Another example is ZnFe4CoO8, with a band gap of approximately 1.31 eV. Bi2FeCrO6 is a semiconductor with a band gap of approximately 1.5 eV. Ba2Ti2Fe2As4O is metallic, so its band gap is 0 eV. The band gap of FeSi is 0.06 eV. Fe(IO3)3's band gap is 2.1 eV. The valence and conduction bands of YbFeO3 are separated by 2.1 eV.